Table 6. Band gap of some solids
Material	Eg (eV)
C₂₄H₂₆N₂O₂S₂	2.74
AgAlS₂	3.13